Fe10Ti10O35 has a 2.5 eV band gap.

Lead hafnate (PbHfO3) is a wide-gap material whose band gap is 3.4 eV.